YCrB4 possesses a band gap of approximately 0.2 eV.

The conduction band of NiCr2O4 lies around 1.8 eV above its valence band.

Co2CrAl is metallic, so its band gap is 0 eV.

CeCrB4 is a metallic conductor, and has no band gap.